RbCuZrS₃ is characterized by a gap of around 1.44 eV.

For NiS, E_g = 0.15 eV.

Rb₂InP₂S₇ is characterized by a gap of 3.23 eV.

Pb₂GeS₄ exhibits a gap of approximately 2.29 eV.

Another example is CaGa₂S₄, with a gap of around 4.2 eV.

Another example is Cu₂CdGeS₄, with a gap of 2.05 eV.